It takes around 3.65 eV to lift an electron across the forbidden gap of Li₅AlSe₄.

Take the forbidden gap of KEuPSe₄ to be about 1.88 eV.

Na₄SnSe₄ is a semiconductor. Its forbidden gap is approximately 2.17 eV.

The accepted value for the forbidden gap of EuErCuSe₃ is 1.79 eV.

KSc(SeO₃)₂ is known to have a forbidden gap of around 5.4 eV.

CuSeTe is a metallic conductor, and has no forbidden gap.